Reported measurements

## Fe2P (P-62m, at 10 K, by neutron diffraction, on a powder)
Measured results
direction of the moments: along c

## AgCrS2 (R3m, in a monoclinically distorted phase, at 1.5 K, by neutron diffraction, on a powder)
Measured results
direction of the moments: in the basal plane, along a row of nearest Cr atoms

## Ni3B2O6 (Pnnm, by magnetisation measurements, on a single crystal)
Measured results
direction of the moments: along the 8.3 Å axis

## Er(FeGe)2 (I4/mmm, of the Er moments, at 1.8 K, from the anisotropic magnetic susceptibility, on a single crystal, for Er)
Measured results
direction of the moments: in the basal plane